It takes 1.12 eV to lift an electron across the band gap of In8S2.82Te12.18. Take the band gap of OsAsS to be around 1.3 eV. SnSe0.67S0.3I0.03 has a 0.97 eV band gap. Another example is Zn0.1Cd0.9Te0.1S0.9, with a band gap of about 2.16 eV.